Table 1. Band gap of some solids
Material	E_g (eV)
SnS1.62Se0.38	1.79
Sn2S3	1.1
SnB2O3F2	5.1
Ga2SnTa5	0
U3Ni3Sn4	0
Li2CoSn3S8	1.36